Laboratory data

Q: What unit cell has been measured for Ba2YCu4O8 (Cmmm, 295 K)?
A: a = 3.871 Å, b = 27.231 Å, c = 3.84 Å, 13.49 Å³ per atom.

Q: What unit cell has been measured for Lu2Mn2O7 (Fd-3m, powder)?
A: a = 9.815 Å.

Task: give the experimental result for Zn2BHO4 (P21, 293 K).
Answer: unit cell a = 5.731 Å, b = 4.952 Å, c = 6.881 Å

Q: What unit cell has been measured for Sr2ScRuO6 (C2/m, powder)?
A: b = 5.627 Å.

Task: give the experimental result for AlTlF4 (P4/mmm).
Answer: unit cell a = 3.616 Å, c = 6.366 Å, 13.87 Å³ per atom

Q: What unit cell has been measured for InPF6 (Fm-3m, powder)?
A: a = 8.07 Å.

Task: give the experimental result for Fe2.92GeTe2 (P63/mmc, 295 K).
Answer: unit cell a = 4.001 Å, c = 16.349 Å

Q: What unit cell has been measured for CuH12C6N4Cl2O4 (P21/c, 100 K)?
A: 10.05 Å³ per atom.

Q: What unit cell has been measured for MnH6C6SO6 (Pnma, 293 K)?
A: a = 7.349 Å, b = 18.165 Å, c = 6.721 Å, 11.22 Å³ per atom.

Task: give the experimental result for NiP4O11 (P-1).
Answer: unit cell 12.17 Å³ per atom

Task: give the experimental result for BaPCO4 (P21/c, 298 K).
Answer: unit cell 19.71 Å³ per atom

Task: give the experimental result for OsF6 (Pnma).
Answer: unit cell a = 9.387 Å, b = 8.543 Å, c = 4.944 Å, 14.16 Å³ per atom

Task: give the experimental result for CuH4C6N2Cl2 (P21/c, 298 K).
Answer: unit cell 13.67 Å³ per atom

Task: give the experimental result for PbClF (P4/nmm).
Answer: unit cell a = 4.11 Å, c = 7.246 Å

Q: What unit cell has been measured for Pb1.02Se0.9S0.1 (Fm-3m)?
A: a = 6.1 Å.

Q: What unit cell has been measured for CePtIn4 (Cmcm, orthorhombic YNiAl4-type, 295 K)?
A: a = 4.522 Å, b = 16.778 Å, c = 7.39 Å.